Another example is Ca5(PO4)2(SiO4), with a gap of about 5.16 eV. GdPt3Si is a metal, with no gap. Mg2Ge0.8Si0.2 is known to have a gap of approximately 0.71 eV. Going from Tl4SiS4 to Cu2ZnSiS4, the gap rises from 2.2 eV to 3.04 eV. Ba3Si6O12N2 has a gap of 5.25 eV. Ce3I(SiS4)2 (Eg = 2.92 eV) is a semiconductor. Fe5Si3 is metallic, so its gap is 0 eV. CaPtSi3 is metallic, so its gap is 0 eV. The conduction band of Co(SiP)3 lies about 1.46 eV above its valence band.